Some typical values of the band gap are 2.4 eV for Pb3P2S8, 2.1 eV for GdScS3, 0.25 eV for FePS, 3.88 eV for Li6PS5Cl, 3.73 eV for SrGe2O3S2, 2.92 eV for KAg2PS4, 2.3 eV for SnP2S6, 2.5 eV for As4S4, 0.4 eV for TlBiS2 and 1.6 eV for LaErS3.